When Nd2Sn2O7 (Fd-3m, on a powder, for Nd) is measured, the ordered moment is 1.7 μB. Researchers measured Ru2FeSn (Fm-3m, powder, for Fe, 15 K) and found that its ordered moment is 3.2 μB. When FeGe (P213, cubic B20, for Fe) is measured, the ordered moment is 1 μB. When TbGe2Ru2 (I4/mmm, in a square-wave modulation, at 4 K, by neutron diffraction, for Tb) is measured, the ordered moment is 9.1 μB. When N2SU2 (P-3m1, at 4 K, by neutron diffraction, for U) is measured, the ordered moment is 1.4 μB. Researchers measured Sr2Cr1.07Fe0.93AsO3 (P4/nmm, for Cr, 3.5 K) and found that its ordered moment is 2.8 μB. When NdCuSn (P63mc, powder, for Nd) is measured, the ordered moment is 2.2 μB. Researchers measured CeCoGe3 (I4mm, at 2 K, by neutron diffraction, on a single crystal, for Ce) and found that its ordered moment is 0.41 μB.